Forbidden gap
- Na₂Ba₆Si₄₆: 0 eV
- NaAl₁₁O₁₇: 6.0 eV
- NaBr: 7.5 eV
- NaGe₃P₃: 2.06 eV
- Na₂CuSbS₃: 1.8 eV
- NaI: 5.9 eV
- Na₂MgPb: 0 eV
- Na₂In₂GeSe₆: 2.47 eV
- LiNb0.25Ta0.75O3: 4.18 eV
- NbNi₂Sn: 0 eV